The bandgap of B₄NdRh₄ is 0 eV, as it is metallic. TiB has a bandgap of 0 eV. It is a metal. Consider SrB₄O₇, which has a bandgap of approximately 10.33 eV. The valence and conduction bands of (K₃I)SmB₁₂(GaS₄)₃ are separated by 2.35 eV.